compound	unit cell (measured)
C10H7N3O (P-1, 120 K)	10.15 Å³ per atom
Pd0.473Cu0.527 (Fm-3m, 295 K)	a = 3.754 Å
Ba5Er2ZrAl2O13 (P63/mmc)	a = 5.948 Å, c = 24.66 Å, 16.42 Å³ per atom
YbRh2 (Fd-3m)	a = 7.432 Å, 17.10 Å³ per atom